Some typical values of the bandgap are 1.86 eV for Cu1.96Zn0.99Ge0.28Si0.74Se4, 1.8 eV for LaGdCuO4, 0 eV for Rb3Cu8Se6 and 0 eV for Cu0.7Zn0.3.